(Al0.11Ga0.89)2O3 has a 4.88 eV band gap. It takes about 9.0 eV to lift an electron across the band gap of B₂O₃.